Energy gap
- Mg2Ge0.2Si0.8: 0.79 eV
- Cu2.07Zn1.06Ge0.86Si0.10Se4: 1.36 eV
- Ce3Br(SiS4)2: 2.82 eV
- SiSn2S4: 2.0 eV
- Na2In2SiS6: 3.27 eV
- URhSi: 0 eV
- Tl4SiSe4: 1.7 eV
- Na8Si46: 0 eV
- Ag8SiSe6: 0.97 eV
- LaSi2: 0 eV